For LaTe, the gap is zero.

LaMg0.6667Ta0.3333O3 is a wide-gap material. Its gap is around 4.6 eV.

It takes 3.26 eV to lift an electron across the gap of Pb0.67La0.22TiO3.

For LaZn11, the gap is zero.

CdLa2S4 has a gap of 2.6 eV.

La2S3 has a 2.8 eV gap.

LaBi2ClO4 is a semiconductor with a gap of around 2.79 eV.

La2CrO6 and Li2La2Ti3O10 have gaps of 2.39 and 3.64 eV, respectively.

La3WO6Cl3 is a wide-gap material whose gap is 3.84 eV.